Table 3. Band-gap energy of some solids
Material	$E_g$ (eV)
Ba₃Y₄O₉	5.59
YP	1.0
TeY	0
YbAl₂	0
Yb₂S₃	2.38
YbPd₂Si₂	0